Some typical values of the gap are 3.53 eV for Cs2AgBr2I, 2.52 eV for Cs3Bi1.6Sb0.4Br9, 2.0 eV for Cs2O and 4.1 eV for CsPb2Cl3.57Br1.43.